Measured properties

formula & method & magnetic order \\
\hline
AlNi2Sc (Fm-3m) & experiment & none \\
USi2Pd2 (I4/mmm, k = (0, 0, 1), at 5 K, by neutron diffraction, on a single crystal) & experiment & antiferromagnetic \\
CoAl2O4 (Fd-3m, powder, spinel, 3 K) & experiment & antiferromagnetic \\
ErTiGe (P4/nmm, of the Er moments, by magnetic susceptibility, at low temperature, for Er) & experiment & antiferromagnetic \\
Na2RuO3 (C2/m, layered honeycomb, monoclinic C2/m) & experiment & antiferromagnetic \\
O7Ru2Yb2 (Fd-3m, in a Γ5 pattern of both Ru and Yb, at 1.4 K, by neutron diffraction, on a powder) & experiment & antiferromagnetic \\
EuTiO3 (I4/mcm, ceramic, tetragonal perovskite, 1.6 K) & experiment & antiferromagnetic \\
Na2OsO4 (P-62m, by magnetic measurements) & experiment & none \\